composition	value (measured) [1e5 kgf/cm2]
Au (Fm-3m, 293 K): Young's modulus along <110> (the value itself, not a change) of a single crystal of the Pd-50%Au alloy at 20 C; whether the 50% is by weight or by atoms is not stated	11.8